Experiments find that Au (Fm-3m, fcc) has a bulk modulus of 167 GPa.

Experiment gives TaN (P-6m2, powder) a bulk modulus of 351 GPa.

Experiments find that Ti0.86Al0.10V0.04 (P63/mmc, alpha (hcp), 298 K) has a bulk modulus of 110 GPa.

Experiments find that MnWO4 (P2/c) has a bulk modulus of 131 GPa.

Experiments find that DyMnO3 (Pnma, powder, orthorhombic perovskite, 300 K) has a bulk modulus of 170 GPa.

Experiments find that Fe2SiO4 (Fd-3m, polycrystal, 96.5% dense) has a bulk modulus of 193 GPa.

Experiments find that Fe0.95Mn0.045Mg0.005CO3 (R-3c) has a bulk modulus of 117.7 GPa.

Experiments find that Fe2SiO4 (Fd-3m, powder) has a bulk modulus of 197 GPa.

Experiment gives InCuTe2 (I-42d) a bulk modulus of 36 GPa.

Experiments find that NbN (Fm-3m, on a polycrystal) has a bulk modulus of 319 GPa.

Experiments find that BaSnO3 (Pm-3m, powder, cubic perovskite, 300 K) has a bulk modulus of 176 GPa.

Experiments find that NaZnF3 (Cmcm) has a bulk modulus of 69.88 GPa.

Experiment gives CeS (Fm-3m) a bulk modulus of 82 GPa.

Experiments find that CdO (Fm-3m, powder) has a bulk modulus of 147 GPa.

Experiment gives Zr0.942Y0.058O1.971 (P42/nmc, 99.7% dense) a bulk modulus of 195 GPa.

Experiments find that AlN (Fm-3m) has a bulk modulus of 304 GPa.